What is the energy gap of NaZrCuSe3? It is around 1.0 eV. The valence and conduction bands of PbSeO3 are separated by approximately 3.17 eV. E_g(BaTiSe3) = 0.2 eV. For SnSe0.7Te0.3, the energy gap is 0.64 eV. What is the energy gap of PbTe0.55Se0.35S0.1? It is approximately 0.32 eV. Sr2GaO3CuSe is characterized by an energy gap of 1.86 eV.